Reported measurements

- Ba4Bi2O (I4/mmm, 298 K): unit cell (measured) c = 18.62 Å
- Ca3SnO (Pm-3m, 295 K): unit cell (measured) a = 4.83 Å